Consider manganese selenogallate (MnGa₂Se₄), which has a bandgap of about 2.5 eV. For manganese, the bandgap is zero. Consider MnCdTe₂, which has a bandgap of around 2.1 eV. The accepted value for the bandgap of calcium manganese oxide (CaMnO₃) is approximately 1.55 eV.